Table 5. Band gap of some solids
Material	$E_g$ (eV)
Yb2Ni12P7	0
dirhodium phosphide (Rh2P)	0
Cs2FeP2Se6	2.02
Ge30P16Te8	0.62